What is the band gap of Pb4SCl6? It is 2.5 eV.

Eg(Ba2As2S4.8Se0.2) = 1.92 eV.

What is the band gap of CuGaS0.5Se1.5? It is around 1.87 eV.

Europium monosulfide (EuS) is characterized by a band gap of 1.65 eV.

How wide is the band gap in aluminium sulphide? It's about 4.1 eV.

How wide is the band gap in BiCuSO? It's 1.07 eV.